RbGaGeS₄ possesses a forbidden gap of approximately 3.26 eV. It takes approximately 1.71 eV to lift an electron across the forbidden gap of SnS1.25Se0.75.